The band gap of U3Ir is 0 eV, as it is metallic.

UIn3 is a metal (E_g = 0 eV).

UAs2 has a band gap of 0 eV. It is a metal.

USb has no band gap: it is a metal.

Tm is metallic, so its band gap is 0 eV.

What is the band gap of Pd2SnTm? It has none, as it is a metal.

TmTe is characterized by a band gap of around 0.3 eV.

TmCrO3 exhibits a band gap of 3.29 eV.

Tm2S3 has a 2.43 eV band gap.

TlS exhibits a band gap of approximately 0.9 eV.